Measured properties

- K2MgCr2H4O10 (P-1): unit cell (experimental) 12.42 Å³ per atom